| composition | unit cell, experimental |
|---|---|
| Sr4Fe6O13 (Iba2) | a = 11.103 Å, b = 18.924 Å, c = 5.572 Å, 12.73 Å³ per atom |